Sb0.4Bi0.6SeI is known to have an energy gap of around 1.34 eV. YSe is a metal (E_g = 0 eV).